It takes 0.63 eV to lift an electron across the energy gap of SrAlSiH. H₂ has an energy gap of 15.0 eV. Zn(OH)F is a wide-gap material. Its energy gap is approximately 3.6 eV. What is the energy gap of Mg₂CoH₅? It is 2.0 eV.